Reported measurements

## C4H4N6O5 (P21/c, optical absorption edge, 295 K)
Experimental results
optical gap: 2.45 eV

## NaYbS2 (R-3m, roughly, at an unstated temperature, by optical absorption)
Experimental results
optical gap: 2.7 eV

## Sn0.98V0.02O2 (P42/mnm, nanostructure)
Experimental results
optical gap: 2.63 eV

## Cs2PtBr6 (Fm-3m, powder)
Experimental results
optical gap: 1.88 eV

## CuTaN2 (R-3m, powder, diffuse reflectance)
Experimental results
optical gap: 1.5 eV

## Cs2SnCl6 (Fm-3m, powder, UV-vis absorption edge)
Experimental results
optical gap: 4.39 eV

## BN (P-6m2, film, 1 layer, UV-vis absorption)
Experimental results
optical gap: 5.83 eV

## C44H28 (P-1, film, UV-vis absorption onset)
Experimental results
optical gap: 2.05 eV

## Cd0.95Ni0.05O (Fm-3m, film, UV-visible absorption)
Experimental results
optical gap: 2.47 eV

## PbWO4 (I41/a, room-temperature reflectance maximum)
Experimental results
optical gap: 4.2 eV

## Hg3Bi2(SCl4)2 (C2/m, at an unstated temperature, by optical measurement)
Experimental results
optical gap: 3.26 eV

## ZnCo2O4 (Fd-3m, film, optical transmission)
Experimental results
optical gap: 2.26 eV